The band gap of Mn3TeO6 is around 2.6 eV. With a band gap of 1.0 eV, MoTe2 is a semiconductor. Cd0.97Be0.03Te (Eg = 1.61 eV) is a semiconductor. The valence and conduction bands of SbTeI are separated by around 1.28 eV. BiTeBr has a band gap of 0.62 eV. Bi3Te is a metallic conductor, and has no band gap. For Rb2TeBr6, Eg = 2.19 eV. K6CdTe4 and Sr2Ni0.6Zn0.4TeO6 have band gaps of 2.51 and 3.8 eV, respectively. SnSe0.8Te0.2 is a semiconductor whose band gap is 0.6 eV.